Bandgap
- Sr₂CdTeO₆: 3.8 eV
- SrTaO₂N: 2.1 eV